| Compound | Band gap (eV) |
|---|---|
| Pr5Si3 | 0 |
| Lu2Si2O7 | 7.15 |
| Ba8Si46 | 0 |
| Li2SrSiS4 | 3.94 |